As measured, BaO (Fm-3m) is found to have a shear modulus of 35 GPa.